Some typical values of the forbidden gap are 4.8 eV for scandium orthoniobate and 0 eV for Nb3Be2.